TbV₂BiO₈ (E_g = 2.62 eV) is a semiconductor.

The conduction band of Cs1.96K0.04AgBiBr6 lies 1.75 eV above its valence band.

With a band gap of 3.46 eV, calcium bismuth niobate (CaBi₂Nb₂O₉) is a wide-gap material.

U₃Bi₄Ni₃ is characterized by a band gap of 0.1 eV.